Na2ZnSe2
Forbidden gap: 2.9 eV

MgZn5
Forbidden gap: 0 eV